BaIn2Se4
Bandgap: 2.62 eV

CuIn5Se8
Bandgap: 1.32 eV

InTe
Bandgap: 0.22 eV

In(OH)3
Bandgap: 5.15 eV

Cu0.8Ag0.2In5S8
Bandgap: 1.34 eV

In2S3
Bandgap: 2.0 eV

CuInS1.2Se0.8
Bandgap: 1.16 eV

In0.75Tl0.25
Bandgap: 0 eV

In4Te3
Bandgap: 0.48 eV

Cd3In2Te6
Bandgap: 1.16 eV